Reported measurements

According to lab measurements, K2CuS2O14 (P21/c) has a unit cell of 17.3 Å³ per atom. According to lab measurements, FeH2SO5 (C2/c, powder, 295 K) has a unit cell of a = 7.09 Å, b = 7.55 Å. According to lab measurements, Ti5Si3 (P63/mcm, polycrystal, 295 K) has a unit cell of a = 7.46 Å, c = 5.15 Å. In the laboratory, Sn5B2Rh6 (P-62m) shows a unit cell of a = 6.55 Å, c = 5.57 Å, 15.9 Å³ per atom. In the laboratory, HgC5NH3Br2Cl2 (P21/c, 293 K) shows a unit cell of 17.9 Å³ per atom. According to lab measurements, C6H11O6N3 (P-1, 173 K) has a unit cell of 9.3 Å³ per atom. In the laboratory, Cs2TiP2O8 (Pnma, 293 K) shows a unit cell of a = 13.52 Å, b = 7.25 Å, c = 9.44 Å, 17.8 Å³ per atom. According to lab measurements, CsCrF5 (Pnma, 200 K) has a unit cell of a = 10.7 Å, b = 5.61 Å, c = 7.94 Å. According to lab measurements, Mg3Si4H2O12 (P-1) has a unit cell of 10.1 Å³ per atom. According to lab measurements, ZnPS3 (C2/m, powder, 295 K) has a unit cell of a = 5.98 Å, b = 10.35 Å, c = 6.81 Å. In the laboratory, Na2H20CO13 (Cc) shows a unit cell of 8.8 Å³ per atom. In the laboratory, Zr0.75Co2.25 (Fd-3m) shows a unit cell of a = 6.86 Å. According to lab measurements, TaAgO3 (R3c) has a unit cell of a = 5.53 Å, c = 13.72 Å, 12.1 Å³ per atom. In the laboratory, MnN2O6 (Pa-3) shows a unit cell of a = 7.53 Å, 11.8 Å³ per atom. According to lab measurements, RbPrS2 (R-3m) has a unit cell of a = 4.22 Å, c = 22.9 Å. In the laboratory, CrAs0.55Sb0.45 (P63/mmc) shows a unit cell of c = 5.77 Å. In the laboratory, SF6 (Im-3m, powder, 190 K) shows a unit cell of a = 5.89 Å. In the laboratory, Ce0.7La0.3CuGe (P63/mmc) shows a unit cell of a = 4.32 Å, c = 7.96 Å. According to lab measurements, HfPo (P63/mmc) has a unit cell of a = 4.06 Å, c = 6.72 Å. In the laboratory, Ba2Ni7F18 (P-1) shows a unit cell of 12.4 Å³ per atom. According to lab measurements, LiAl (Fd-3m) has a unit cell of a = 6.36 Å. In the laboratory, TmSn1.02Ge0.98 (Cmcm, 120 K) shows a unit cell of a = 4.2 Å, b = 15.94 Å, c = 4.02 Å. According to lab measurements, TaSe2 (P63/mmc, 2H hexagonal, 300 K) has a unit cell of c = 12.7 Å. In the laboratory, Zn2NCl (Pna21) shows a unit cell of a = 6.12 Å. In the laboratory, Fe6.66Mg0.28Si4O16 (P21/c) shows a unit cell of b = 4.82 Å, c = 10.3 Å. In the laboratory, HoRh2 (Fd-3m) shows a unit cell of a = 7.42 Å, 17.1 Å³ per atom. According to lab measurements, Na24Si136 (Fd-3m, powder, clathrate-II, 300 K) has a unit cell of a = 14.71 Å. In the laboratory, VO (Fm-3m) shows a unit cell of a = 4.12 Å, 8.7 Å³ per atom. In the laboratory, BiOBr (P4/nmm, powder) shows a unit cell of a = 3.93 Å. In the laboratory, Au0.51Ni0.49Sn4 (Ccce) shows a unit cell of a = 6.42 Å, b = 11.52 Å, c = 6.38 Å. According to lab measurements, Nd0.136Zr1.864Sb (I4/mmm) has a unit cell of a = 4.14 Å, c = 15.88 Å. According to lab measurements, CoRh (Fm-3m) has a unit cell of a = 3.67 Å.